E_g(scandia (Sc2O3)) = 6.0 eV. It takes 3.92 eV to lift an electron across the band gap of Mg0.27Zn0.73O. The valence and conduction bands of magnesium metagermanate (MgGeO3) are separated by 5.68 eV. It takes 4.73 eV to lift an electron across the band gap of europium orthoniobate.